PtZr
Energy gap: 0 eV

GePtYb
Energy gap: 0 eV

Nb₅OPt₃
Energy gap: 0 eV

platinum diarsenide (PtAs₂)
Energy gap: 0.5 eV